Ti₄Ir₂O has no bandgap: it is a metal.

Another example is TiO₂ (rutile), with a bandgap of 3.0 eV.

For Ti₃Sb, the bandgap is zero.

With a bandgap of 2.25 eV, CoTiO₃ is a semiconductor.

La₂Ti₂O₇ ($E_g$ = 3.8 eV) is a wide-gap material.

CaLa₂Ti₃O₁₀ possesses a bandgap of about 3.4 eV.